Table 1. Band gap of some solids
Material	E_g (eV)
niobium dioxyfluoride (NbO2F)	3.2
holmium orthoniobate (HoNbO4)	4.93
calcium pyroniobate	4.3
copper(II) niobate (CuNb2O6)	1.9
Nb4NiSi	0
Nb3Ga	0